WC has no bandgap: it is a metal. CsIn0.33W1.67O6 is known to have a bandgap of 3.5 eV.